Values from experiment

Experiments find that SrCl2 (Fm-3m, 195 K) has an elastic constant C11 of 70.2 GPa. Experiments find that Mo5Si3 (I4/mcm) has an elastic constant C11 of 446 GPa. Experiments find that NaF (Fm-3m, 300 K) has an elastic constant C11 of 93.3 GPa. Experiment gives HgBr (I4/mmm) an elastic constant C11 of 16.2 GPa. Experiments find that MgAg (Pm-3m, 300 K) has an elastic constant C11 of 83.8 GPa. Experiments find that Ca2.99Mg0.01Fe1.96Al0.04Si3O12 (Ia-3d) has an elastic constant C11 of 286.7 GPa. Experiment gives KLiSO4 (P63, at room temperature, by ultrasonic measurement, on a single crystal) an elastic constant C11 of 57.2 GPa. Experiments find that YVO4 (I41/amd, zircon, 300 K) has an elastic constant C11 of 244.5 GPa.